Eg(Ag3SbS3) = 1.8 eV.

What is the forbidden gap of MnSb2S4? It is around 1.0 eV.

MnSb2Se4 and Ca2GdSbO6 have forbidden gaps of 0.31 and 4.7 eV, respectively.

SbSeI possesses a forbidden gap of 1.7 eV.

LaFe4Sb12 is a metal (Eg = 0 eV).

The forbidden gap of Cs3Bi1.34Sb0.66Br9 is about 2.49 eV.

For Ba4In8Sb16, the forbidden gap is about 0.1 eV.

The accepted value for the forbidden gap of Sr(SbO3)2 is about 5.0 eV.

The forbidden gap in Ca2Sb2O2S3 amounts to about 2.36 eV.